IrLaSi2
Bandgap: 0 eV

CrSi
Bandgap: 0 eV

Mg3Al2Si3O12
Bandgap: 8.7 eV

Ba3SiSe5
Bandgap: 2.58 eV

BaGa2SiSe6
Bandgap: 2.88 eV

CeRhAl4Si2
Bandgap: 0 eV